Na3CuSnSe4 is a semiconductor whose band gap is 2.07 eV.

For Cu1.85Zn0.66Cd0.44SnS4.1, E_g = 1.41 eV.

What is the band gap of Ni3Sn4? It has none, as it is a metal.

With a band gap of 2.2 eV, Cu2ZnSn0.1Ge0.9S4 is a semiconductor.